For YIn3, the band gap is zero.

Ce2IrIn8 is a metal (Eg = 0 eV).

For InOOH, Eg = 3.7 eV.

The band gap of Cd3In2Te6 is approximately 1.16 eV.

Another example is lithium thioindate, with a band gap of 3.57 eV.

The valence and conduction bands of cesium sodium indium chloride are separated by 4.9 eV.

The band gap is 2.8 eV in Ba3In2O6, against 1.33 eV in In2FeS3.6Se0.4.

The band gap of In0.82Ga0.18As is 0.54 eV.

For LiIn(IO3)4, the band gap is approximately 4.27 eV.